Band-gap energy
- ZrRuAs: 0 eV
- Ga0.878In0.122As0.113Sb0.887: 0.58 eV